Measured properties

- Y (P63/mmc, polycrystal): La content above which Sm-type stacking begins to appear in the microstructure of hcp Y-La alloys (approximate Y-rich boundary of the Sm-type range): value (experimental) 40 at.% La